Band gap
- Bi12GeO20: 3.25 eV
- Sr2ZnGe2OS6: 3.3 eV
- Na2ZnGe2Se6: 2.36 eV
- CuSm3GeS7: 2.29 eV
- Na8Sn2(Ge2S6)2: 2.06 eV
- CePt4Ge12: 0 eV
- Cu1.96Zn0.99Ge0.28Si0.74Se4: 1.86 eV
- YGe: 0 eV
- Nb3Ge: 0 eV
- Ga4Pb4GeS12: 2.35 eV